It takes 2.2 eV to lift an electron across the band gap of ZnGeP2. The band gap in Cs2ZnSn3Se8 amounts to 2.12 eV. Zn is metallic, so its band gap is 0 eV. The band gap of ZnLa2Se4 is 1.86 eV.